Li0.95Zn0.05Ge1.95Ga0.05N3
Band-gap energy: 3.81 eV

Tl2GeSe3
Band-gap energy: 1.7 eV

GeHfIr
Band-gap energy: 0 eV

K3GeS3(OH)(H2O)
Band-gap energy: 3.7 eV